CeIrIn5 (P4/mmm, from the specific heat) | experimental | superconducting temperature 0.4 K